What is the gap of SrCu2Sb2? It has none, as it is a metal.

Gd4Sb3 is a metallic conductor, and has no gap.

For FeNiSb6, Eg = 0.16 eV.

TaSb2 is a metal (Eg = 0 eV).

It takes about 2.9 eV to lift an electron across the gap of KSbP2S6.

RuSb2Te is characterized by a gap of approximately 1.2 eV.

Another example is Cs3Sb2Br9, with a gap of about 2.36 eV.

Another example is Co(SbO3)2, with a gap of 1.82 eV.

For Ti0.95Sb0.05O2, the gap is 3.1 eV.

Sm4GaSbS9 is a semiconductor. Its gap is 2.23 eV.